The band gap is 3.2 eV for Cu2MgSiS4 and 0.24 eV for Mg3Sb1.1Bi0.9.